By experiment, one obtains for Mo0.96Co0.04S2 (P63/mmc, nanostructure) a unit cell of a = 3.148 Å.
Measurements on Co2CuO4 (Fd-3m) yield a unit cell of a = 8.138 Å.
By experiment, one obtains for Zr5Te4 (I4/m, 293 K) a unit cell of a = 10.766 Å, c = 3.842 Å, 24.74 Å³ per atom.
By experiment, one obtains for KBeH3 (P21/c) a unit cell of 16.82 Å³ per atom.
By experiment, one obtains for H2C2NO (P21/c, 293 K) a unit cell of 9.65 Å³ per atom.
By experiment, one obtains for CuAgPO4 (P21/c, 293 K) a unit cell of 11.65 Å³ per atom.
By experiment, one obtains for NaAlSi2O6 (C2/c, 114 K) a unit cell of 10.03 Å³ per atom.
By experiment, one obtains for Ba2GaSe4 (P21/c) a unit cell of a = 13.239 Å, b = 6.431 Å, c = 20.643 Å.
Measurements on FePd3 (Pm-3m) yield a unit cell of a = 3.849 Å.
By experiment, one obtains for Zr0.93Se2 (P-3m1) a unit cell of a = 3.769 Å, c = 6.144 Å.
Measurements on TiAl2 (I41/amd, powder) yield a unit cell of a = 3.971 Å, c = 24.313 Å.
By experiment, one obtains for Ca2Ge7O16 (Pba2) a unit cell of a = 11.34 Å, b = 11.34 Å, c = 4.64 Å, 11.93 Å³ per atom.
Measurements on CaV4Pd3O12 (Im-3, 300 K) yield a unit cell of a = 7.403 Å, 10.14 Å³ per atom.
By experiment, one obtains for YFe0.5Cr0.5O3 (Pnma, 6 K) a unit cell of a = 5.546 Å, b = 7.55 Å, c = 5.249 Å.
Measurements on ZnSb2O4 (P42/mbc) yield a unit cell of a = 8.501 Å, c = 5.921 Å, 15.28 Å³ per atom.
By experiment, one obtains for B12.88C1.99 (R-3m, 293 K) a unit cell of a = 5.653 Å, c = 12.156 Å.
By experiment, one obtains for LiCuCrF6 (P42/mnm) a unit cell of a = 4.616 Å.
Measurements on NdCrO4 (I41/amd) yield a unit cell of a = 7.266 Å, c = 6.358 Å, 13.99 Å³ per atom.
Measurements on BH7N2 (Pbcn, 95 K) yield a unit cell of a = 12.974 Å, b = 5.07 Å, c = 9.507 Å, 7.82 Å³ per atom.
Measurements on VO2 (P21/c, powder, monoclinic (M)) yield a unit cell of a = 5.75 Å, b = 4.53 Å, c = 5.38 Å.
By experiment, one obtains for BeCo (Pm-3m) a unit cell of a = 2.606 Å, 8.85 Å³ per atom.
By experiment, one obtains for CrGaCo2 (Fm-3m) a unit cell of a = 5.805 Å, 12.23 Å³ per atom.
Measurements on GdBi2IO4 (P4/mmm) yield a unit cell of a = 3.926 Å, c = 9.578 Å, 18.45 Å³ per atom.
Measurements on Fe3B7IO13 (Pca21) yield a unit cell of a = 8.654 Å, b = 8.648 Å, c = 12.234 Å, 9.54 Å³ per atom.